Gap
- lithium gallium selenide (LiGaSe2): 3.57 eV
- lithium triniobate: 3.71 eV
- lithium indate: 4.0 eV
- lithium zinc arsenide: 1.51 eV
- lithium carbonate (Li2CO3): 7.5 eV
- Li4CdSn2S7: 2.59 eV
- LiBa2GaS4: 3.54 eV
- CsLi0.2W1.8O6: 3.5 eV
- trilithium bismuthide (Li3Bi): 0.7 eV
- Li2CdGeS4: 3.15 eV